For Mn₃As₂H₂₆S₈N₁₀, $E_g$ = 2.46 eV.

The accepted value for the band gap of LaS0.108Se0.892F is 2.23 eV.

Ag₂PbSiS₄ exhibits a band gap of about 1.87 eV.

The conduction band of SrFBiS₂ lies 1.07 eV above its valence band.

Lu₂S₃ has a 3.18 eV band gap.

Consider Cu2ZnSn0.5Si0.5S4, which has a band gap of about 1.7 eV.

Cu₃TbS₃ possesses a band gap of approximately 1.62 eV.

CuBiS₂ has a wider band gap (1.65 eV) than In₄S₅ (0.9 eV).

Tl₂Hg₃S₄ exhibits a band gap of 2.05 eV.